The accepted value for the forbidden gap of Yb(MnSb)2 is 0.4 eV. LaRhSb has a forbidden gap of 0 eV. It is a metal. For AlSb, Eg = 1.6 eV. Ca6As1.01Sb0.99N2 has a forbidden gap of about 1.5 eV.